The bandgap of SbTeI is approximately 1.28 eV. Consider AgBiI4, which has a bandgap of 1.72 eV. KI (Eg = 6.2 eV) is an insulator. Cs2Sn2IBr5 has a bandgap of 1.71 eV.